Band gap
- Rh₃Th₇: 0 eV
- ThOs₃B₂: 0 eV
- Ge₁₂Pt₄Th: 0 eV
- thorium nitride fluoride (ThNF): 3.0 eV
- Sr0.95Ti0.95Cu0.05O3: 3.27 eV
- Cs₂TiAg₂S₄: 2.44 eV
- Ti0.99Cu0.01O2: 3.08 eV
- Ti₂S: 0 eV
- TiCo: 0 eV
- LiCu₃TiTe₄: 1.34 eV